| compound | unit cell, measured |
|---|---|
| CaFeSi2O6 (C2/c, 297 K) | 11.27 Å³ per atom |